Experimental results

According to lab measurements, SrTi0.875Nb0.125O3 (I4/mcm, tetragonal perovskite, 15 K) has a unit cell of a = 5.539 Å, c = 7.831 Å.
In the laboratory, Li0.5CoO2 (P2/m) shows a unit cell of a = 4.866 Å, b = 2.81 Å, c = 5.058 Å.